For SrRu4Sb12, the band gap is zero.

Eg(SrLa2Ti3O10) = 3.14 eV.

It takes around 1.07 eV to lift an electron across the band gap of SrFBiS2.

Sr2ZnCu2(SeO)2 exhibits a band gap of approximately 2.16 eV.